What is the band gap of chromium diboride (CrB₂)? It has none, as it is a metal. Gadolinium chromite (GdCrO₃) is characterized by a band gap of around 3.21 eV. Chromium gallium carbide has no band gap: it is a metal. How wide is the band gap in chromium(III) oxychloride? It's about 2.8 eV.